Measured properties

- BaTiS3 (P63cm, in the basal plane, 255 to 325 K): linear thermal expansion coefficient (experimental) 27.8 10⁻⁶/K
- HfSiO4 (I41/amd, in the basal plane, 293 to 793 K): linear thermal expansion coefficient (experimental) 3 10⁻⁶/K
- As2O3 (Fd-3m, powder, 303 K): linear thermal expansion coefficient (experimental) 42.7 10⁻⁶/K
- Th (Fm-3m, 298 K): linear thermal expansion coefficient (experimental) 11 10⁻⁶/K
- TiO2 (P42/mnm, 295 K): linear thermal expansion coefficient (experimental) 7.9 10⁻⁶/K
- Mg2Ge (Fm-3m, 300 K): linear thermal expansion coefficient (experimental) 14.6 10⁻⁶/K
- HfSiO4 (I41/amd, in the basal plane, 298 to 1073 K): linear thermal expansion coefficient (experimental) 3.2 10⁻⁶/K
- AuSn4 (Ccce, along a, 298 K): linear thermal expansion coefficient (experimental) 22.12 10⁻⁶/K
- AsS (P21/c, powder, 303 K): linear thermal expansion coefficient (experimental) 34.7 10⁻⁶/K
- CoH2SO5 (C2/c, along c, 293 K): linear thermal expansion coefficient (experimental) 29.5 10⁻⁶/K
- KYb(WO4)2 (C2/c, powder, along c, 298 to 773 K): linear thermal expansion coefficient (experimental) 16.3 10⁻⁶/K
- Sc2O3 (Ia-3, 295 K): linear thermal expansion coefficient (experimental) 6.7 10⁻⁶/K
- TiC0.8N0.2 (Fm-3m, 298 to 1273 K): linear thermal expansion coefficient (experimental) 8.31 10⁻⁶/K
- Cu3N (Pm-3m, film, cubic anti-ReO3, 300 K): linear thermal expansion coefficient (experimental) 13 10⁻⁶/K
- Nb2SnC (P63/mmc, powder, in the basal plane, 298 to 1073 K): linear thermal expansion coefficient (experimental) 6.6 10⁻⁶/K
- Ir3Si2 (P63/mmc, powder, along c, 298 to 1373 K): linear thermal expansion coefficient (experimental) 9.5 10⁻⁶/K